Take the band gap of Cs2HgSn3Se8 to be about 1.96 eV.

The band gap is 3.26 eV in Hg3Bi2S2Cl8, against 2.72 eV in Cs2HgSn3S8.

Cs2Hg3S4's band gap is 2.81 eV.

Hg5Tl7 is a metallic conductor, and has no band gap.

Hg4BiS2Cl5 has a wider band gap (2.52 eV) than HgS (2.0 eV).

For Rb2Hg3Sn2S8, the band gap is 2.4 eV.

KHg2 is a metal (E_g = 0 eV).

For AgHgPS4, the band gap is 2.63 eV.